CuAgZnSnS4
Band gap: 1.4 eV

CeZn
Band gap: 0 eV

BaZnSnS4
Band gap: 3.25 eV

Sr2Ni0.4Zn0.6TeO6
Band gap: 3.86 eV

SrZn2P2
Band gap: 1.7 eV

ZnSnP14
Band gap: 1.6 eV

ZnCaOS
Band gap: 3.7 eV

Zn0.05Cd0.95S
Band gap: 2.48 eV

Ca(ZnSb)2
Band gap: 0.26 eV

Zn0.88Mn0.12Te
Band gap: 2.32 eV